$E_g$(AgGa0.5In0.5Se2) = 1.4 eV.

What is the band gap of Ni2MnGa? It has none, as it is a metal.

How wide is the band gap in gallium monoselenide? It's around 2.05 eV.

La3GaS5O and calcium thiogallate (CaGa2S4) have band gaps of 2.3 and 4.2 eV, respectively.

CdGa4Sb4Te has a 0.8 eV band gap.